Table 6. Band-gap energy of some solids
Material	E_g (eV)
HgSb₄S₈	1.68
Li₂CoSnS₄	2.42
SnS1.6Se0.4	1.9
Rb₂TiCu₂S₄	2.19
CsCuZrS₃	1.42
Eu₃S₄	1.7
GeS0.79Se0.21	1.49
GaNb₄S₈	0.13
Sr₁₈Ge₉O₅S₃₁	3.61
CdAlInS₄	3.2